C14H8S2 is known to have a band gap of approximately 3.25 eV.

C2ReW is a metallic conductor, and has no band gap.

C18H10Cl2O2S2 is a semiconductor whose band gap is 2.08 eV.

The valence and conduction bands of SnC2(SN)2 are separated by about 3.37 eV.

Ta2AlC is a metallic conductor, and has no band gap.

Take the band gap of C22H14 (P-1) to be 1.78 eV.